Some typical values of the forbidden gap are 1.8 eV for Bi₂O₂NCN, 0.2 eV for Bi2Te1.584S1.416, 0.17 eV for Mn(BiTe₂)₂ and 2.05 eV for Bi₂CrO₆.